[experimental] Mg2SiO4 (Pnma, olivine, 291 K): Ag Raman mode at 966 cm-1, 0-85 kbar: value = 0.501 cm-1/kbar
[experimental] Si (Fd-3m, diamond): zone-centre optical phonon, linear term of quadratic fit: value = 0.52 cm-1/kbar
[experimental] Si (Fd-3m): Linear hydrostatic-pressure coefficient dω/dP of the zone-centre optical (Raman, about 520 cm-1) phonon of bulk crystalline Si, from a straight-line fit between 0 and 62.5 kbar at room temperature; positive means the frequency rises under compression (±0.02): value = 0.49 cm-1/kbar